Measured properties

Experiment gives Bi2Se3 (R-3m, few layer, 6 layers, tetradymite-type layered, optical absorption) an optical gap of 0.52 eV.
Experiment gives Mo0.5W0.5Se2 (P-6m2, film, 1 layer, micro-photoluminescence, 12 K) an optical gap of 1.65 eV.